[experimental] Mg2GeO4 (Fd-3m): Solubility limit of Zn in the Mg2GeO4 spinel at 820 °C: the largest fraction x of Mg replaced by Zn for which (Mg1-xZnx)2GeO4 stays a single spinel phase, from hydrothermal phase-equilibrium runs: value = 0.27 fraction of Mg replaced by Zn